The band gap is 2.47 eV for CsInSn2S6, 0.61 eV for Ge0.946Sn0.054, 2.05 eV for Mg2SnS4, 0.93 eV for SnSe0.87S0.1I0.03, 2.35 eV for BaSn2S5, 2.6 eV for CsBa2SnS4Cl, 1.95 eV for TlGaSnSe4, 0 eV for Zr3Sn, 0 eV for Cu3Sn and 0 eV for SnTaS2.